Ag1.5Cu1.5PS4 has a band gap of around 2.37 eV. What is the band gap of La2CuSbS5? It is 2.06 eV. The valence and conduction bands of Ag2ZnGeS4 are separated by about 2.5 eV. Eg(CeYbS3) = 1.3 eV. Consider Mn2As4H32S16N8, which has a band gap of 2.31 eV. Consider sodium antimony disulfide (NaSbS2), which has a band gap of 1.73 eV.